The energy gap of OsBe2 is 0 eV, as it is metallic.

The valence and conduction bands of Ca2FeOsO6 are separated by 1.2 eV.